Potassium vanadium antimonide is a metal, with no band gap. Going from Na0.35K0.65AsSe2 to KBe2BO3F2, the band gap rises from 2.01 eV to 8.43 eV. For K2Ag2SnSe4, Eg = 1.8 eV. KCdCO3F is characterized by a band gap of 5.11 eV. For Bi2K, the band gap is zero. Eg(KAgTeS3) = 2.4 eV. Potassium is a metallic conductor, and has no band gap. What is the band gap of potassium iodate? It is 4.02 eV. What is the band gap of KMo6S8? It has none, as it is a metal.